Experimental results

VN (Fm-3m) by measurement -> Vickers hardness 10 GPa
Hf1.032Nb2.968 (Im-3m, load 9.81 N, 300 K) by measurement -> Vickers hardness 2.26 GPa
YH1.90 (Fm-3m) by measurement -> Vickers hardness 3.17 GPa
Ti2AlN (P63/mmc) by measurement -> Vickers hardness 3.5 GPa
Ti1.02S2 (P-3m1, 97.8% dense, load 0.245 N) by measurement -> Vickers hardness 1.11 GPa
Fe3N1.08 (P6322) by measurement -> Vickers hardness 7.4 GPa
HfNbTiVZr (Im-3m, load 2.94 N) by measurement -> Vickers hardness 3.53 GPa
Cd (P63/mmc, load 0.098 N) by measurement -> Vickers hardness 0.181 GPa